The valence and conduction bands of zinc orthogermanate are separated by 4.68 eV. The bandgap of K2ZnSn2Se6 (1.71 eV) is narrower than that of Zn0.9Ge0.9Ga0.2N2 (3.05 eV). ZnGeGaN3 is characterized by a bandgap of approximately 3.03 eV. CsZn0.25W1.75O6 is a wide-gap material whose bandgap is 3.5 eV. E_g(Na2ZnSe2) = 2.9 eV.